Measured properties

Task: give the experimental result for BaTiO3 (P4mm, along c, 295 K).
Answer: thermal conductivity 2.6 W/(m K)